Take the band gap of Cu0.88Ag0.1InTe2 to be 0.96 eV. Another example is AgGaGe₂Se₆, with a band gap of 2.15 eV. What is the band gap of AgAsS₂? It is 2.08 eV. For AgTlTe₂, $E_g$ = 0.6 eV. TaAgSe₂O₇ has a 3.55 eV band gap. AgInS₂ (chalcopyrite) is known to have a band gap of approximately 1.9 eV. What is the band gap of Ag1.5Cu1.5PS4? It is 2.37 eV. The conduction band of AgAlSe₂ lies around 2.55 eV above its valence band. Going from Ag₂MnSnS₄ to KAg₂PS₄, the band gap rises from 2.0 eV to 2.92 eV.